Going from CsBe2BO3F2 to BeO, the bandgap rises from 8.23 eV to 10.6 eV. The accepted value for the bandgap of K2BaP2S6 is 4.1 eV. Ba3Y4O9 has a 5.59 eV bandgap. BaNbO(IO3)5 possesses a bandgap of 3.64 eV. The bandgap of BaTeO3 (P21/m) is about 3.7 eV. For Li2BaGeS4, the bandgap is approximately 3.66 eV. Ba5Nb4O15 is a wide-gap material with a bandgap of about 3.8 eV. With a bandgap of 3.4 eV, Ba0.5Sr0.5Nb2O6 is a wide-gap material. Ba4Ge3S9Cl2 is a semiconductor with a bandgap of 2.91 eV.